compound	unit cell (experimental)
Fe0.48Mg0.52SiO3 (R-3, ilmenite-type, trigonal, hexagonal setting)	a = 4.75 Å, c = 13.69 Å